The gap of Fe2TiO4 (2.12 eV) is narrower than that of Ca2PbO4 (2.94 eV).

The gap in V2O3 amounts to about 0.6 eV.

PbFe12O19's gap is 2.3 eV.

The gap is 3.7 eV in BaTeO3 (P21/m), against 3.6 eV in Ca3WO6.

Y2GdSbO7 (Eg = 2.44 eV) is a semiconductor.

Pb2BO3Br (Eg = 3.33 eV) is a wide-gap material.

BaTiO3 exhibits a gap of about 3.22 eV.

What is the gap of Ho4O4Se3? It is 1.34 eV.